The bandgap is 0.3 eV in PbSe0.5Te0.5, against 0.24 eV in Pb0.97Sn0.03Se. Lead diiodide (PbI₂) has a wider bandgap (2.32 eV) than Pb₁₀Ag₃Sb₁₁S₂₈ (1.39 eV).